| Crystal | $E_g$ (eV) |
|---|---|
| Ag₅Pb₂O₆ | 0 |
| PMN (Pb₃MgNb₂O₉) | 3.41 |
| Bi₆Fe₂Ti₃O₁₈ | 2.5 |
| lithium tungstate | 4.1 |
| europium monoxide | 1.12 |
| zinc germanate (Zn₂GeO₄) | 4.68 |